Some typical values of the bandgap are 1.8 eV for Tl3AsS4, 1.8 eV for K7NbAs4, 0 eV for As4U3 and 0.9 eV for zinc monoarsenide (ZnAs).